For LaRuSn3, the band gap is zero. SrLa2Ti3O10 has a 3.14 eV band gap. Kr has a 11.61 eV band gap. KC3 has no band gap: it is a metal. K2BaSnS4's band gap is 3.09 eV. KP15 is a semiconductor whose band gap is 1.8 eV.